IrI₃
Band-gap energy: 1.49 eV

IrOs₃
Band-gap energy: 0 eV

IrSi₃As₃
Band-gap energy: 1.2 eV

Ir₃Si₅Y₂
Band-gap energy: 0 eV

IrLaSi₂
Band-gap energy: 0 eV

HfIrSi
Band-gap energy: 0 eV